The conduction band of AgInGeSe4 lies about 1.58 eV above its valence band. With a gap of 2.12 eV, CsZnAgS2 is a semiconductor.